CuBi2O4 is characterized by a forbidden gap of approximately 1.75 eV.

CuGa3S5 is characterized by a forbidden gap of 2.4 eV.

LaCuSb2 has no forbidden gap: it is a metal.

With a forbidden gap of approximately 1.7 eV, RbHfCuS3 is a semiconductor.

CsCuS6 exhibits a forbidden gap of around 2.2 eV.

CsCu5Se3's forbidden gap is 1.4 eV.

CuP2 is characterized by a forbidden gap of 1.55 eV.

Hf3Fe(CuS4)2 has a forbidden gap of 0.22 eV.

Another example is Cu2CdGeSe4, with a forbidden gap of around 1.2 eV.

Take the forbidden gap of ScCuS2 to be approximately 2.05 eV.